{"formula": "SrPPt3 (P4/nmm, polycrystal): Factor by which the residual resistivity (normal-state resistivity extrapolated to 0 K) of sintered SrPt3P rises when 40% of the Pt is replaced by Pd, relative to the undoped sample", "source": "measured", "value [times]": 59}
{"formula": "PdSe2 (Pbca, 295 K): Approximate factor by which the elastic constant C33 (along the layer-stacking axis) rises from orthorhombic Pbca PdSe2 at ambient pressure to cubic pyrite PdSe2 at 6 GPa; it includes the stiffening due to the pressure itself", "source": "measured", "value [times]": 6}